Measured properties

BaClF (P4/nmm, 298 K): Pressure derivative of the bulk modulus, dB/dP (positive: stiffens under compression), from elastic constants measured at 298 K under hydrostatic pressure up to 0.3 GPa by measurement -> value 5.8 GPa/GPa
Co (P63/mmc, 300 K): Pressure derivative dC44/dP of the shear elastic constant C44 of hcp Co, linear fit from 0 to 39 GPa of hydrostatic pressure (positive: stiffens under compression) by measurement -> value 1.38 GPa/GPa
Co (P63/mmc, 300 K): Pressure derivative dC33/dP of the elastic constant C33 of hcp Co, linear fit from 0 to 39 GPa of hydrostatic pressure (positive: stiffens under compression) by measurement -> value 7.6 GPa/GPa
Ga2O3 (C2/m): Pressure derivative of the bulk modulus, dK/dP at zero pressure, of monoclinic beta-Ga2O3 (positive = stiffens under compression), from a Birch-Murnaghan fit with K0 = 199(6) GPa; quasihydrostatic compression in nitrogen by measurement -> value 3.1 GPa/GPa
HgSe (F-43m, 295 K): Hydrostatic pressure derivative dC'/dP of the shear constant C' = (C11-C12)/2 of zinc-blende HgSe at room temperature, below the 9.5 kbar transition (negative: softens under pressure) by measurement -> value -0.52 GPa/GPa